What is the band gap of SrHfO₃? It is 6.1 eV. HfS1.36Se0.64 possesses a band gap of 1.66 eV. HfOsP is a metal, with no band gap. Hf₃Ge₂ has no band gap: it is a metal.